Measured properties

- Mn4N0.75C0.25 (Pm-3m): unit cell (lab-measured) a = 3.865 Å